Table 4. Band gap of some solids
Material	Eg (eV)
Al2Ag2Bi2S3Cl8	2.2
Al0.28In1.72Se3	2.0
CuAl	0
tristrontium aluminate (Sr3Al2O6)	6.3
aluminium telluride (Al2Te3)	2.5
AgAlSnSe4	1.85